For Li₂SrSiS₄, $E_g$ = 3.94 eV. LiNb₃O₈ possesses a forbidden gap of about 3.71 eV. Li₂TeS₃ possesses a forbidden gap of approximately 1.95 eV. What is the forbidden gap of LaGe₂? It has none, as it is a metal. Take the forbidden gap of La₅Cu₆O₄S₇ to be 2.0 eV. Take the forbidden gap of LaTmS₃ to be around 1.6 eV. LaIrGe₃ has no forbidden gap: it is a metal. LaSb has a forbidden gap of 0 eV. It is a metal. The forbidden gap in CaLa₄Ti₄O₁₅ amounts to 3.79 eV. The valence and conduction bands of La₂Co₂Se₂O₃ are separated by 1.4 eV.